W5SiB2 is a metallic conductor, and has no gap. Ba2CaWO6's gap is 3.6 eV. W3Si is metallic, so its gap is 0 eV. The conduction band of NaBiMoWO8 lies 3.24 eV above its valence band. The gap of WP is 0 eV, as it is metallic. W3Os has no gap: it is a metal. E_g(Pb2WO5 (C2/m)) = 3.9 eV. RhW has no gap: it is a metal. Another example is WO3, with a gap of approximately 2.7 eV. Pr3WO6Cl3 is a wide-gap material with a gap of approximately 3.34 eV.